SrNbO2N has a bandgap of 1.8 eV. Sr2Ni0.6Zn0.4TeO6 is characterized by a bandgap of about 3.8 eV. Sr2ZnO2Cl2 is a wide-gap material whose bandgap is 3.66 eV. What is the bandgap of SrIrO3? It has none, as it is a metal. Another example is SrO, with a bandgap of 5.8 eV. With a bandgap of 0.84 eV, Sr3SiO is a semiconductor.